How wide is the band gap in RuGe? It's approximately 0.15 eV.

The band gap is 3.9 eV in SrGeOS2, against 3.0 eV in K4GeP4S12.

Pb2GeSe4 is known to have a band gap of 1.42 eV.